The forbidden gap of CdSnSBr2 is around 2.72 eV.

Take the forbidden gap of Rb2ZrCl4Br2 to be approximately 3.78 eV.

For CdBr2, $E_g$ = 4.5 eV.

LiBr is an insulator with a forbidden gap of approximately 7.6 eV.